CsNiCl3 (E_g = 3.51 eV) is a wide-gap material.

CrOCl is a semiconductor with a bandgap of about 2.8 eV.

Cs3Sb2Cl9 and Cs2SnI0.43Cl5.57 have bandgaps of 3.0 and 3.32 eV, respectively.

How wide is the bandgap in Cs5Cu3Cl6I2? It's 3.74 eV.

For Cs4Cd(BiCl6)2, E_g = 3.2 eV.

What is the bandgap of RbZn2BO3Cl2? It is 6.26 eV.

CuTe2Cl has a bandgap of 1.2 eV.

The accepted value for the bandgap of Sr3Fe2Cl2O5 is about 2.2 eV.

The valence and conduction bands of CsMgCl3 are separated by around 8.5 eV.